The band gap of CePd₅Al₂ is 0 eV, as it is metallic.

CeZn is a metal (E_g = 0 eV).

For CsCdCeSe₃, the band gap is around 2.4 eV.

CeSi₂ is a metallic conductor, and has no band gap.

For CeBe₁₃, the band gap is zero.

How wide is the band gap in Ce₂SiS₅? It's approximately 2.34 eV.